Consider LiAg₃(RuO₃)₂, which has a bandgap of approximately 0.1 eV.

For Bi0.5Y0.5VO4, E_g = 2.7 eV.

Ferric niobate (FeNbO₄) has a bandgap of 2.05 eV.

YVO₃ is a semiconductor with a bandgap of around 1.7 eV.

Another example is Sr₂CdTeO₆, with a bandgap of approximately 3.8 eV.

SrPd₃O₄ (E_g = 0.22 eV) is a narrow-gap material.

Take the bandgap of rubidium iodate (RbIO₃) to be 4.0 eV.

Tellurium(VI) oxide is characterized by a bandgap of 3.25 eV.

E_g(MgCu₂O₃) = 1.0 eV.

LiMgVO₄ (E_g = 3.43 eV) is a wide-gap material.